Tl₂TeI₆'s energy gap is about 1.47 eV. NbI₅ (E_g = 1.0 eV) is a semiconductor. Take the energy gap of CdI₂ to be around 3.5 eV. (NH₄)₂PtI₆ exhibits an energy gap of about 1.36 eV. HgI is known to have an energy gap of 2.37 eV. The valence and conduction bands of TlI are separated by 2.8 eV. The energy gap of Hg₃S₂I₂ is about 2.25 eV. E_g(Nb₃Se₁₂I) = 0.2 eV. The energy gap in CsI₃ amounts to 1.79 eV. Cs2SnI5.28Br0.72 has an energy gap of 1.29 eV.